Reported measurements

composition & method & value [GPa] \\
\hline
CdAl2S4 (I-4, powder, 300 K): Zero-pressure bulk modulus B0 from a third-order Birch-Murnaghan fit of cell volume against hydrostatic pressure in the defect chalcopyrite phase (B0' = 5.4) & experiment & 41.2 \\
In2O3 (Pbca, powder): Onset pressure of the transition from corundum-type R-3c In2O3 to the Pbca (Rh2O3-III type) phase on compression at room temperature, by X-ray diffraction; Pbca is the higher-pressure phase & experiment & 14.5 \\
V3O5 (C2/c): Approximate applied pressure (bulk compression, not biaxial strain) above which the metal-to-semiconductor transition of V3O5 (I2/c to P2/c, 428 K at ambient pressure) is suppressed, so that the crystal stays metallic down to 4.2 K & experiment & 9 \\
CdO (Fm-3m, powder, rocksalt (B1) to CsCl-type (B2)): B1 to B2 transition under hydrostatic pressure & experiment & 90.6 \\